Measured properties

## Ti3Al (P63/mmc, polycrystal): Equilibrium solubility limit of Si in Ti3Al with about 25 at% Al, as a share of all atoms, against Ti5Si3 precipitation; unchanged from 800 to 1100 °C
Experimental results
value: 1.4 at%